Band gap
- Ba2Mg(BO2)6: 6.97 eV
- K2Fe4O7: 1.44 eV